It takes around 3.2 eV to lift an electron across the band gap of CeO2. LaCoPO is metallic, so its band gap is 0 eV. For Tm2O3, the band gap is 5.4 eV. The band gap in TeO2 amounts to around 3.8 eV. The valence and conduction bands of Al2O3 (sapphire) are separated by 9.0 eV. LuFe2O4's band gap is 0.5 eV. How wide is the band gap in Y3GaO6? It's around 5.49 eV. How wide is the band gap in CdSiO3? It's 5.1 eV. Take the band gap of Al2SiO5 to be 9.4 eV. The conduction band of NdNiO3 lies 0.2 eV above its valence band.